Ag₈GeS₆
Band gap: 1.39 eV

Cu₆Ge₆O₁₈
Band gap: 3.47 eV

Y₃Pt₄Ge₁₃
Band gap: 0 eV

BaGe₂
Band gap: 1.0 eV